The band gap of MgTi(NiSb)2 is 0.22 eV.

The accepted value for the band gap of BaMn2Sb2 is 0.41 eV.

Sr2Sb2Se3O2 is a semiconductor. Its band gap is 1.72 eV.

CaFe4Sb12 is a metallic conductor, and has no band gap.

The band gap of HfS0.51Se1.49 (1.35 eV) is narrower than that of Zn0.05Cd0.95S (2.48 eV).

The band gap in CuSbS2 amounts to around 1.5 eV.

It takes around 1.39 eV to lift an electron across the band gap of ReSeS.

Er2Ti2S2O5 and ZnHg3S2Cl4 have band gaps of 1.94 and 2.65 eV, respectively.